NaH4C3N3O4 has a wider forbidden gap (5.06 eV) than ThSO (2.22 eV).